For SrGa₂Te₄, Eg = 0.93 eV.

The valence and conduction bands of KSr₄B₃O₉ are separated by about 3.91 eV.

Consider SrIr₄In₂Ge₄, which has a band gap of approximately 0.25 eV.

Sr₂SiS₄ has a 4.35 eV band gap.

SrCdSiS₄ possesses a band gap of about 3.61 eV.

Sr₂ZnGe₂O₇ has a band gap of 4.31 eV.